Measured properties

According to lab measurements, Co2MnSn (Fm-3m, film, L2_1 full Heusler) has a saturation moment per atom of 1.238 μB.

In the laboratory, Mn2GaCo (F-43m, polycrystal, 5 K) shows a saturation moment per atom of 0.505 μB.

According to lab measurements, Sr0.4Ca0.6RuO3 (Pnma, orthorhombic GdFeO3-type perovskite) has a saturation moment per atom of 0.032 μB.

In the laboratory, FeCu (Fm-3m, 0 K) shows a saturation moment per atom of 1.162 μB.

According to lab measurements, TbMgNi3Co (F-43m, 10 K) has a saturation moment per atom of 0.9933 μB.

In the laboratory, Mn2FeGa (P63/mmc, hexagonal D0_19, 5 K) shows a saturation moment per atom of 0.315 μB.

According to lab measurements, MnSi0.895Ge0.105 (P213, 5 K) has a saturation moment per atom of 0.2014 μB.

According to lab measurements, Fe2MnSi (Fm-3m) has a saturation moment per atom of 0.575 μB.

According to lab measurements, Fe2NiGa (F-43m, inverse Heusler, Hg2CuTi type) has a saturation moment per atom of 1.222 μB.

In the laboratory, V0.2Cr0.8S1.5 (R-3, 5 K) shows a saturation moment per atom of 0.092 μB.

According to lab measurements, LiFePO4 (Pnma, orthorhombic olivine, 5 K) has a saturation moment per atom of 0.6286 μB.

In the laboratory, Mn4N0.75C0.25 (Pm-3m, 77 K) shows a saturation moment per atom of 0.176 μB.

In the laboratory, HoAgSb2 (P4/nmm, in the basal plane, 2 K) shows a saturation moment per atom of 2.175 μB.

According to lab measurements, FeB (Pnma, powder) has a saturation moment per atom of 0.549 μB.

In the laboratory, CeRuSi2 (P21/m, monoclinic NdRuSi2-type) shows a saturation moment per atom of 0.0525 μB.